With a band gap of around 4.75 eV, Sr₅Ta₄O₁₅ is a wide-gap material.

For Ta₂Al, the band gap is zero.

Mn₄Ta₂O₉ exhibits a band gap of 3.5 eV.

The valence and conduction bands of K₃Ta₃Si₂O₁₃ are separated by around 4.1 eV.

Ta₂PdSe₆ is metallic, so its band gap is 0 eV.

For RbTaGeS₅, $E_g$ = 1.92 eV.

Lithium metatantalate has a wider band gap (4.7 eV) than lithium orthotantalate (Li₃TaO₄) (4.65 eV).

Tantalum is metallic, so its band gap is 0 eV.

It takes 4.3 eV to lift an electron across the band gap of Na₂Ta₄O₁₁.